Consider strontium yttrium tantalate, which has a band gap of about 4.7 eV. GeTa₃ has no band gap: it is a metal. Bismuth tantalate is characterized by a band gap of around 2.7 eV. TaPbS₂ has no band gap: it is a metal. Another example is BTON, with a band gap of 1.8 eV. Tantalum monoboride has a band gap of 0 eV. It is a metal. Take the band gap of tantalum trisulfide to be 0.14 eV. Ba₅Ta₄O₁₅ is characterized by a band gap of about 3.9 eV. Rb₆Ta₄S₂₅ exhibits a band gap of 2.35 eV. Lithium metatantalate (LiTaO₃) has a 4.7 eV band gap.